Forbidden gap
- MnPS3: 3.0 eV
- Mn2V2O7: 1.75 eV
- Ni3Mn: 0 eV
- YbMnO3: 1.35 eV
- DyMn2O5: 1.78 eV
- MnB2: 0 eV